Bandgap
- bismuth triiodide: 1.7 eV
- SbI3(S8)3: 2.52 eV
- silver bismuth tetraiodide: 1.72 eV
- CuGa0.75In0.25Se2: 1.46 eV
- In(PO3)3: 5.6 eV
- CaPtIn2: 0 eV